For In0.821Ga0.179As, the band gap is approximately 0.54 eV. Nb₂InC is a metal (E_g = 0 eV).